NaLa(WO4)2's band gap is around 4.07 eV.

For magnesium tungstate, $E_g$ = 4.06 eV.

The band gap of molybdenum(VI) oxide is approximately 3.0 eV.

GeFe2O4 is a semiconductor. Its band gap is 2.3 eV.

Magnesium niobate (MgNb2O6) is known to have a band gap of 4.2 eV.

Ag2BiO3 possesses a band gap of around 1.25 eV.